Zn(OH)F
Band gap: 3.6 eV

InOOH
Band gap: 3.7 eV

(NH₄)₂PtI₆
Band gap: 1.36 eV

C₄H₄N₆O₅
Band gap: 2.45 eV